Table 9. Band gap of some solids
Material	Eg (eV)
Cu6Ge6O24H12	3.76
Ba5Ta4O15	3.9
Zn4B6O12Se	4.42
BaNbO(IO3)5	3.64
strontium pyroantimonate	4.0
CsCa2Nb3O10	3.65
lead hafnium oxide (PbHfO3)	3.4
HoFe0.5Cr0.5O3	1.94
Ba8Al2IrO14	0.7
ZnCaOS	3.7